Experimental results

- SmLiGe2 (Pnma, 200 K): unit cell (experimental) a = 7.764 Å
- Li2MnSiO4 (Pmn21, powder): unit cell (experimental) a = 6.31 Å, b = 5.394 Å, c = 5.019 Å
- LuInCo4 (F-43m): unit cell (experimental) a = 7.036 Å
- Rb2Zn5As4 (Cmcm, 173 K): unit cell (experimental) a = 11.665 Å, b = 7.095 Å, c = 11.758 Å, 22.12 Å³ per atom
- C (R-3m): unit cell (experimental) a = 9.175 Å, c = 24.568 Å, 9.95 Å³ per atom
- PdO (P42/mmc): unit cell (experimental) a = 3.03 Å, c = 5.33 Å, 12.23 Å³ per atom
- V2MoO8 (Cmm2): unit cell (experimental) a = 3.62 Å, b = 19.4 Å, c = 4.13 Å, 13.18 Å³ per atom
- C4H8O3N2 (P21, 90 K): unit cell (experimental) 8.03 Å³ per atom
- Gd0.83Yb0.1Er0.02Sc0.05VO4 (I41/amd, nanostructure): unit cell (experimental) a = 7.176 Å, c = 6.33 Å
- Cu3Au (Pm-3m): unit cell (experimental) a = 3.743 Å
- V15Cr (Im-3m): unit cell (experimental) a = 3.02 Å
- USi2Ru2 (I4/mmm): unit cell (experimental) a = 4.129 Å, c = 9.575 Å, 16.32 Å³ per atom
- SnTe (Fm-3m): unit cell (experimental) a = 6.318 Å
- Zn(CN)2 (Pn-3m, powder, 298 K): unit cell (experimental) a = 5.905 Å
- Y2MnCrO6 (Pnma, 295 K): unit cell (experimental) c = 5.251 Å
- C3H3O3N7 (P-1, 150 K): unit cell (experimental) 10.86 Å³ per atom